Y₂InSbO₇ has a 2.62 eV band gap.

What is the band gap of YB₄? It has none, as it is a metal.

Y₂Ni₇ is a metal, with no band gap.

YIr₂Si₂ is a metal, with no band gap.

The valence and conduction bands of Y₂Ti₂O₅S₂ are separated by about 1.9 eV.

For YMo₆Se₈, the band gap is zero.

Y₃Ga₅O₁₂ (E_g = 6.6 eV) is an insulator.

YCo₂ is a metal (E_g = 0 eV).

Y₂PdGe₃ has no band gap: it is a metal.

The band gap of Pt₃Y₇ is 0 eV, as it is metallic.